For Zn0.4Mg0.6WO4, $E_g$ = 4.76 eV. The valence and conduction bands of ZnFe₂O₄ are separated by 1.9 eV. Cu2ZnSn0.8Si0.2Se4 is a semiconductor whose energy gap is 1.3 eV. The valence and conduction bands of Zn₃As₂ are separated by around 0.93 eV. For Zn0.97Cd0.03Se, $E_g$ = 2.66 eV. What is the energy gap of Zn0.33Cd0.67Se? It is around 1.99 eV. How wide is the energy gap in Sr2Ni0.6Zn0.4TeO6? It's 3.8 eV. Cs₂ZnGe₃Se₈ possesses an energy gap of 2.31 eV. The energy gap of Zn₅CdSe₆ is about 2.43 eV. ZnGeN₂ is a wide-gap material whose energy gap is around 3.3 eV.